RbHg is a metal, with no band gap.

The band gap of Hg3S2Cl2 is 2.56 eV.

The band gap of mercury chromium selenide (HgCr2Se4) is around 0.84 eV.

Take the band gap of TlHgCl3 to be 2.74 eV.

The valence and conduction bands of Hg2GeSe4 are separated by 1.17 eV.

HgMg2 is a metal, with no band gap.

Tl2Hg3Te4 possesses a band gap of about 0.9 eV.

Hg0.316Cd0.684Se exhibits a band gap of 1.03 eV.

Hg0.85Mn0.15Se is a narrow-gap material with a band gap of 0.41 eV.

The band gap of Hg4Na is 0 eV, as it is metallic.